| composition | unit cell, lab-measured |
|---|---|
| Th2CoB10 (Pbam) | a = 5.624 Å, b = 11.228 Å, c = 4.185 Å, 10.16 Å³ per atom |
| Fe3O4 (Fd-3m, inverse spinel) | a = 8.397 Å |
| Co2SiO4 (Pnma, powder) | a = 10.284 Å |
| C5H3NS (C2/c, 150 K) | 11.16 Å³ per atom |